Laboratory data

## Cr2CdS4 (Fd-3m): Solubility limit of Cu on the Cd site of CdCr2S4: on the Cd-rich side, single-phase Cd1-xCuxCr2S4 spinel is obtained only up to x = 0.2 (20% of Cd replaced by Cu)
Experimental results
value: 0.2 Cu fraction x of the Cd sites